For EuCuAs, the band gap is zero. It takes 0.94 eV to lift an electron across the band gap of CuIn5Te8. With a band gap of around 3.04 eV, Cu2ZnSiS4 is a wide-gap material. Another example is CsCu5Se3, with a band gap of 1.4 eV. For CuInS0.4Se1.6, the band gap is about 0.99 eV. For KHfCuSe3, Eg = 1.3 eV. Consider Cu0.8Ag0.2In5S8, which has a band gap of about 1.34 eV. Going from CuH3C4IN to LaOCuS, the band gap rises from 2.28 eV to 3.1 eV. CuP2 is a semiconductor whose band gap is around 1.55 eV.